Reported measurements

By experiment, one obtains for MoO3 (Pnma, at 900 nm, middle principal value) a refractive index of 2.3.

By experiment, one obtains for Ba0.872Ca0.983Sr0.147C2O6 (P321, at 589 nm, in the basal plane) a refractive index of 1.7.

Measurements on CaMoO4 (I41/a, at 600 nm, along c) yield a refractive index of 2.

Measurements on K2SO4 (Pnma, at 589 nm, least principal value) yield a refractive index of 1.5.

Measurements on ScBO3 (R-3c, at 589 nm, greatest principal value) yield a refractive index of 1.9.

By experiment, one obtains for Cs2SnCl6 (Fm-3m, powder, at 589 nm) a refractive index of 1.7.

By experiment, one obtains for AgGaS2 (I-42d, at 10500 nm, along c) a refractive index of 2.3.

By experiment, one obtains for Fe3Al2Si3O12 (Ia-3d, at 589 nm) a refractive index of 1.8.

Measurements on Zn3P2 (P42/nmc) yield a refractive index of 3.3.

By experiment, one obtains for Li1.82Be1.18Si0.94Mg0.014Na0.009Ca0.006Al0.006O4 (Pc, at 589 nm, least principal value) a refractive index of 1.6.

By experiment, one obtains for Al0.279Ga0.721N (P63mc, at 750 nm, in the basal plane) a refractive index of 2.3.

Measurements on CdSe (P63mc, at 2000 nm, in the basal plane, 295 K) yield a refractive index of 2.5.

Measurements on BaSiO3 (P212121, powder, at 656 nm, least principal value) yield a refractive index of 1.7.

Measurements on MgO (Fm-3m, powder, at 589 nm) yield a refractive index of 1.7.

By experiment, one obtains for Zr0.786Y0.214O1.893 (Fm-3m, at 589 nm) a refractive index of 2.2.

By experiment, one obtains for KCl (Fm-3m, at 600 nm) a refractive index of 1.5.

By experiment, one obtains for Mg0.57Zn0.43O (Fm-3m, at 400 nm) a refractive index of 1.9.

Measurements on K3FeC6N6 (P21/c, powder, at 589 nm, least principal value) yield a refractive index of 1.6.